Thorium nitride fluoride exhibits a bandgap of 3.0 eV.

Ca5As2(NH)2 is a semiconductor. Its bandgap is 2.01 eV.

Take the bandgap of LiGe2N3 to be approximately 4.16 eV.

The bandgap of C16H22Br6F2N2Sn is approximately 2.58 eV.

The valence and conduction bands of vanadyl molybdate are separated by around 1.6 eV.

TmMo6S8 has no bandgap: it is a metal.